TlSbSe2 is a semiconductor whose band gap is approximately 0.82 eV.

Take the band gap of Cs2Sb2Sn3S10 to be approximately 2.34 eV.

What is the band gap of Ag3Sb? It has none, as it is a metal.

For Sb1.97Cr0.03Te3, Eg = 0.17 eV.

Sb2Os (Eg = 0.2 eV) is a narrow-gap material.

For Ce3Pt3Sb4, the band gap is 0.08 eV.

Consider Ge8Sb2Te11, which has a band gap of 0.58 eV.

Antimony trifluoride (SbF3) is characterized by a band gap of approximately 4.3 eV.

The band gap of gold diantimonide is 0 eV, as it is metallic.

ScPdSb is known to have a band gap of 0.23 eV.